formula, source, net moment [μB per formula unit]
PdMnSb (F-43m), lab-measured, 4
"BiMnO3 (C2/c, at 5 K)", lab-measured, 3.9
"HoMn2 (Fd-3m, extrapolated from fields up to 20 kOe, at 4 K, by magnetometry)", lab-measured, 6.4
Rh2MnPb (Fm-3m), lab-measured, 4.1